In2FeS4
Gap: 1.38 eV

SnS1.6Se0.4
Gap: 1.9 eV